The valence and conduction bands of Zn0.07Cd0.93S are separated by about 2.5 eV. Cd0.9482Zn0.0518Te is a semiconductor with a bandgap of approximately 1.54 eV. BaZnBO3F (Eg = 5.56 eV) is an insulator. Ag0.5In0.5ZnS2's bandgap is 1.95 eV. BaZnSnS4 is a wide-gap material whose bandgap is 3.25 eV. ZnCe6Si2S14 exhibits a bandgap of 1.8 eV. Eg(Cu2ZnSn0.8Si0.2Se4) = 1.3 eV. CsZnAgS2 possesses a bandgap of approximately 2.12 eV. ZnSiP2 possesses a bandgap of about 2.1 eV. Ru2UZn20 has a bandgap of 0 eV. It is a metal.